Ba₂As₂S₅
Band gap: 2.02 eV

Tl₄GeS₄
Band gap: 2.1 eV

thallium bismuth sulfide (TlBiS₂)
Band gap: 0.4 eV

Li₂SrGeS₄
Band gap: 3.75 eV